Si0.046Ge0.945Sn0.009 has a 0.7 eV band gap. Tl2GeSe3 has a 1.7 eV band gap. GeS's band gap is 1.65 eV. YGeAu has a band gap of 0 eV. It is a metal. What is the band gap of RuSi0.5Ge0.5? It is around 0.2 eV. The band gap of Li2Ga2GeS6 is about 3.51 eV.